composition, source, unit cell
K2LiVO4 (C2/m), experimental, 15.24 Å³ per atom
"Nb20.4Ru5.7Ge3.9 (P42/mnm, sigma phase (CrFe type), 300 K)", experimental, "a = 9.843 Å, c = 5.127 Å"
"C6H10NO3 (P-1, 120 K)", experimental, 8.61 Å³ per atom
La3Ga5SnO14 (P321), experimental, "a = 8.251 Å, c = 5.146 Å"